BC2N
Bandgap: 2.0 eV

NaH4C3N3O4
Bandgap: 5.06 eV